| Compound | E_g (eV) |
|---|---|
| NiAs | 0 |
| Th3As4 | 0.43 |
| CaPd2As2 | 0 |
| OsAs2 | 0.9 |
| InAs0.76P0.24 | 0.61 |
| RbEuAsS3 | 2.0 |
| FeAsSe | 0.6 |
| Ga2.5As1.5Se1.5 | 1.6 |
| As0.7P0.3 | 0.28 |
| LiAsSe2 | 1.06 |